The band gap is 1.4 eV in Pb7Sb8S19, against 0.14 eV in SnTe(PbSe)4.